MnAlGe is a metal (E_g = 0 eV). E_g(SrGeOSe₂) = 3.16 eV. K₂FeGe₃Se₈ is a semiconductor with a band gap of about 1.95 eV. The band gap in Co₂GeO₄ amounts to 3.16 eV. Cu₂GeS₃ possesses a band gap of approximately 1.59 eV. LaPt₂Ge₂ is a metallic conductor, and has no band gap. Cs₂CdGe₃S₈ is a wide-gap material whose band gap is 3.38 eV. The band gap of TaGe1.5Si0.5 is 0 eV, as it is metallic. For Pb0.91Ge0.09Se, E_g = 0.28 eV. CeRu₂Ge₂ has a band gap of 0 eV. It is a metal.